Yttrium gallium garnet (Y3Ga5O12) possesses a band gap of approximately 6.6 eV.

Take the band gap of AGGS to be about 2.8 eV.

Ga1.4In0.6O3's band gap is 3.98 eV.

Manganese thiogallate is a wide-gap material whose band gap is approximately 3.47 eV.